Bandgap
- Cu7GeSe5I: 1.37 eV
- copper(II) metaborate: 4.0 eV
- Cu2CeSe3: 0.22 eV
- Cu2GeS1.2Se1.8: 1.26 eV
- Ti0.99Cu0.01O2: 3.08 eV
- BaCu3GaS4: 2.2 eV